With a bandgap of 1.54 eV, SrCdSnSe4 is a semiconductor. The conduction band of Zn0.33Cd0.67Se lies 1.99 eV above its valence band. The bandgap in CuGaS1.5Se0.5 amounts to around 2.29 eV. The conduction band of Sr2SnSe3F2 lies 2.24 eV above its valence band.